The band gap is 2.01 eV for Ag6PS5Cl, 0 eV for YS, 2.32 eV for Ca2SnS4, 2.4 eV for KCuLa2S6, 0 eV for TlV6S8 and 2.0 eV for HgS.